Measured properties

- Pt (Fm-3m, film, 100 nm): Gauge factor (ΔR/R)/ε of 100 nm Pt film gauges used in wafer flexure: relative change in electrical resistance per unit in-plane strain, including the change in dimensions; positive means that resistance rises under tension (5% spread between gauges): value (experimental) 6.24 1
- LaCrGe3 (P63/mmc): Approximate ratio of the magnitudes of the magnetic anomalies in thermal expansion, along c over in-plane, at the ferromagnetic transition (89.5 K); on cooling into the ferromagnetic state c lengthens and a shrinks: value (experimental) 3 1
- ZrSiO4 (I41/amd, powder): Axial ratio c/a of the zircon-type cell with all Si replaced by Ge (x = 1, ZrGeO4), up from 0.9054 in unsubstituted ZrSiO4: value (experimental) 0.936 1
- Mg (P63/mmc, powder, 300 K): Pressure derivative dB/dP of the isothermal bulk modulus of hcp Mg at zero pressure and room temperature, from a third-order Birch-Murnaghan fit with B0 = 36.8 GPa; positive means stiffening (uncertainty ±0.4): value (experimental) 4.3 1
- CeIrIn5 (P4/mmm, powder, tetragonal HoCoGa5 type, 295 K): B0' from Murnaghan fit: value (experimental) 5.04 1
- FeNi3 (Pm-3m): L1_2 long-range atomic order parameter (1 is perfect order) of Ni3Fe with 3.7 at.% Cu mostly in place of Fe (74.6 Ni, 21.7 Fe) after a 600 h anneal between 600 and 300 degrees C; down from 0.75 for Cu-free Ni3Fe (75.5 at.% Ni) given the same anneal, which need not have reached equilibrium: value (experimental) 0.3 1
- PtAs2 (Pa-3, powder, cubic pyrite): B0' from third-order Birch-Murnaghan fit: value (experimental) 3.62 1
- SnO2 (P42/mnm): Mode Grüneisen parameter, (bulk modulus/frequency) times d(frequency)/dP, of the soft B1g Raman mode (119 cm-1) of rutile SnO2 under hydrostatic pressure; negative means the mode softens under compression: value (experimental) -8.56 1
- AlF3 (R-3c, powder, 295 K): Pressure derivative of the bulk modulus, dK/dP, positive for stiffening on compression, from volumes up to about 12 GPa (unweighted third-order Birch-Murnaghan fit with K0 = 39 GPa; uncertainty 2.5; a weighted finite-strain fit of the same data gives 0.73): value (experimental) 5.8 1
- FePd3 (Pm-3m): Pressure derivative B' of the bulk modulus (positive: stiffens under pressure) from a free Rydberg-Vinet fit to the single crystal's cell volume from 0 to 15 GPa near room temperature, with B0 = 173(9) GPa and V0 = 57.29 A^3; uncertainty 2: value (experimental) 6 1